Cu2MnGeS4 (Eg = 2.21 eV) is a semiconductor. Calcium indium sulfide has a 1.98 eV energy gap. The energy gap is 2.35 eV in Rb6Ta4S25, against 1.38 eV in RuS1.96. Rb2Gd4Cu4S9 is a semiconductor with an energy gap of 1.94 eV. The valence and conduction bands of CsTaGeS5 are separated by about 1.99 eV.